Some typical values of the forbidden gap are 1.68 eV for Mg2NiH4, 2.61 eV for C10H4N4S4, 2.6 eV for Si6O3H6, 7.4 eV for H2O, 5.0 eV for C10H8, 1.58 eV for C24H56BiI9N4, 2.45 eV for Na2FeH4C5(N2O)3, 1.36 eV for (NH4)2PtI6, 1.96 eV for HfS2 and 0 eV for Hf3Ge2.